compound & method & value [cm-1] \\
\hline
HgTe (F-43m, 300 K): Frequency (not a shift) of the strongest component of the HgTe-like TO phonon band in Hg1-xCdxTe with x = 0.70, at 300 K & experiment & 131.5 \\
HfN (Fm-3m): Position of the optical (nitrogen) Raman band, a phonon density-of-states peak, under 21 GPa of pressure; up from 521 cm-1 at 0 GPa & experiment & 564 \\
Nb3Br8 (R-3m, nanostructure, 2 layers): Downshift of the highest Eg Raman mode of Nb3Br8, at 279.71 cm-1, on thinning from bulk to a bilayer (278.88 cm-1), at room temperature (bulk minus bilayer; positive means softer in the bilayer) & experiment & 0.83 \\
Al2O3 (R-3c, film): Frequency of the upper infrared-active A2u transverse optical phonon (polarized along c) with 46% of Al replaced by Ga (down from 582.41 cm-1 in pure sapphire) & experiment & 571 \\
GaAs (P63mc, nanostructure): E1(LO) phonon frequency of a wurtzite GaAs nanowire at the largest uniaxial tension along c (c-axis strain about +2%, basal plane contracting; not biaxial in-plane strain), down from 289.2 cm-1 unstrained. Room temperature & experiment & 286.6 \\
GaP (F-43m): Approximate frequency to which the AlP-like TO and LO branches of Ga1-xAlxP converge as x goes to zero, i.e. the local mode of dilute Al in GaP & experiment & 440 \\
CaO (Fm-3m, powder): Photon energy of the higher ultraviolet excitation band of Bi3+ dopant ions in CaO, above the A band (listed by the source as the D band, Bi3+-to-host charge transfer) & experiment & 36455 \\
S (R-3, polycrystal, 295 K): Raman frequency of the Eg libration of rhombohedral S6 compressed to 20.0 GPa at room temperature (95 cm-1 at ambient pressure in earlier work) & experiment & 193.1 \\